The valence and conduction bands of PbSnS2 are separated by about 1.05 eV.

PbSe0.5Te0.5 exhibits a band gap of 0.3 eV.

Pb0.85Sn0.15Te is a narrow-gap material with a band gap of about 0.11 eV.

PbSb2S4 ($E_g$ = 1.13 eV) is a semiconductor.